Barium tantalum oxynitride is known to have a band gap of around 1.8 eV. Consider cerium(III) oxide (Ce2O3), which has a band gap of about 2.4 eV. The band gap of Bi2ZnOB2O6 is 3.03 eV. Take the band gap of Rb1.54Cu0.77Ti7.23O16 to be around 2.35 eV.